Reported measurements

| formula | value [cm-1/GPa], measured |
|---|---|
| PbWO4 (I41/a, scheelite, 300 K): R(Eg) at 193 cm-1 | 4.2 |